Nd2Hf2O7 is known to have a band gap of approximately 5.0 eV.

Nd2Sn2O7 has a wider band gap (3.5 eV) than NdCrO3 (3.1 eV).

The accepted value for the band gap of Nd2SO2 is 4.28 eV.